The band gap of NbBr5 is around 2.0 eV. How wide is the band gap in CuTeBr? It's around 1.4 eV. CdBr2 has a 4.5 eV band gap. CsCdBr3 possesses a band gap of about 4.1 eV. How wide is the band gap in Hg2TeBr3? It's 2.03 eV. The valence and conduction bands of TlBr are separated by around 2.68 eV.